composition & method & value [Sn atoms per formula unit] \\
\hline
CeIn5Ir (P4/mmm): Sn content x in CeIrIn5-xSnx (Sn replacing In) up to which no magnetic order is found down to about 0.4 K; this is the highest content studied, not a phase boundary, and Sn favours a paramagnetic Fermi liquid & experiment & 0.35 \\